For K4Ce2Ta10O30, E_g = 2.3 eV.

Going from KP15 to K2Ti4O9, the bandgap rises from 1.8 eV to 3.54 eV.

K2Ag2GeSe4 is a semiconductor with a bandgap of 2.0 eV.

K is a metal, with no bandgap.

K2Ag2SnS4 is known to have a bandgap of approximately 2.66 eV.